Na0.3K0.7Ag2PS4 possesses a band gap of 2.89 eV. KCdCO₃F ($E_g$ = 5.11 eV) is an insulator. K₂EuGeSe₅ ($E_g$ = 1.84 eV) is a semiconductor. The accepted value for the band gap of K0.5Bi0.5TiO3 is around 3.01 eV. The band gap of KCu₃S₂ (1.46 eV) is narrower than that of K₂Zn₃S₄ (3.7 eV).